Going from CsEuAsS₃ to Eu₂ZnGe₂S₆O, the band gap rises from 2.0 eV to 2.35 eV. The band gap of EuMn₂P₂ (0.68 eV) is narrower than that of Eu₄O₄Se₃ (1.26 eV). For K₂EuGeSe₅, the band gap is about 1.84 eV. Eu₃Ag₂Ge₂Se₈'s band gap is 2.0 eV. KEuGeS₄ has a 1.71 eV band gap. $E_g$(EuC₄O₄) = 2.64 eV. EuGa₂Te₄ has a band gap of around 1.1 eV. Another example is europium(II) hydride, with a band gap of 1.85 eV.